Reported measurements

Cu3Au (Pm-3m) | experimental | order-disorder temperature 663 K